How wide is the band gap in RbBe2BO3F2? It's around 8.18 eV.

Take the band gap of Sr3GeOSe4 to be 3.52 eV.

For BaBiClO2, the band gap is 3.71 eV.

Pr2Ru2O7 ($E_g$ = 0.25 eV) is a narrow-gap material.

What is the band gap of La5Ti2CuS5O7? It is around 1.9 eV.

The accepted value for the band gap of HoVO4 is 3.79 eV.